Measured properties

compound	value (lab-measured) [muB/nm^2]
CrBr3 (R-3, film, 2 layers, 4.2 K): Out-of-plane saturation magnetization per unit area of a ferromagnetic CrBr3 bilayer, both layers together (3 muB per Cr would give about 32 muB/nm^2)	26